Measured properties

Task: give the experimental result for LaVO4 (P21/c, for V).
Answer: NMR shielding span 92.8 ppm